Band gap
- Co2Ge3Te3: 0.77 eV
- AgIn5Te8 (alloy): 0.99 eV
- niobium ditelluride (NbTe2): 0 eV
- Hg3Te2Cl2: 2.63 eV